Mg3Pb3TeP2O14 is a wide-gap material whose band gap is 4.96 eV. For SnTe(PbSe)4, $E_g$ = 0.14 eV. $E_g$(PbTb2Te4) = 0.49 eV. PbBiO2Br is known to have a band gap of about 2.47 eV. KPb2C2O6F is characterized by a band gap of 3.9 eV. Pb3Yb has no band gap: it is a metal. Pb7Sb8S19 exhibits a band gap of about 1.4 eV. For PbHfO3, $E_g$ = 3.4 eV. The band gap of AuPb3 is 0 eV, as it is metallic. For CsPbBr1.5Cl1.5, the band gap is approximately 2.72 eV.